Another example is I, with a band gap of 1.3 eV. The band gap of Ag3SI (β) is about 1.11 eV. It takes 3.91 eV to lift an electron across the band gap of Li6PS5I. CdI2 is known to have a band gap of about 3.5 eV. It takes around 3.83 eV to lift an electron across the band gap of C2H8CdI2N4S2. Consider Sn2SbS1.5Se0.5I3, which has a band gap of 1.55 eV. With a band gap of 1.49 eV, IrI3 is a semiconductor. Take the band gap of GeI2 to be around 2.59 eV. TlI is characterized by a band gap of about 2.8 eV. Te2I is characterized by a band gap of around 0.69 eV.